Table 5. Bandgap of some solids
Material	$E_g$ (eV)
Ba2In2Si3O10S	4.64
K2Hg6S7	1.51
CsHfCuS3	1.7
CsCuS6	2.2